Table 1. Band gap of some solids
Material	E_g (eV)
NdSF	2.6
Nd₄Se₃O₄	1.87
NdVO₄ (zircon)	3.72
NdAl₄Ge₂Au	0
NdMo₆Se₈	0
Lu0.5Nd0.5VO4	3.65
neon	21.58
LaNiO₃	0
CeNi	0
Li0.062Ni0.938O	3.89